The band gap of PbGa2S4 is 2.38 eV.

How wide is the band gap in Ga0.90In0.10Se? It's 1.92 eV.